Measured properties

C14H10F2N3 (P21/m, 100 K) by measurement -> unit cell 10.20 Å³ per atom
CdH14C10N4 (P3221, 200 K) by measurement -> unit cell a = 8.659 Å, c = 13.705 Å, 10.23 Å³ per atom
LiFeHSO5 (P21/c) by measurement -> unit cell 10.15 Å³ per atom
Co3Se4 (C2/m) by measurement -> unit cell 16.29 Å³ per atom